Reported measurements

compound	value (lab-measured) [at% Al]
Ni3Sn (P63/mmc, 1073 K): Solid solubility of Al in the hexagonal low-temperature phase of Ni3Sn at 800 °C: the most Al it dissolves at equilibrium, in atomic percent of all atoms	4.2